ScNbO4
Bandgap: 4.8 eV

Sc5Si3
Bandgap: 0 eV

Sc2Se3
Bandgap: 2.13 eV

Gd1.05Sc0.95Se3
Bandgap: 1.2 eV

Sc2O3
Bandgap: 6.0 eV

ScTc2
Bandgap: 0 eV

Fe3Sc2Si5
Bandgap: 0 eV

Ba2ScTaO6
Bandgap: 4.66 eV

Sc(IO3)3
Bandgap: 4.52 eV

Ba2ScSbO6
Bandgap: 4.2 eV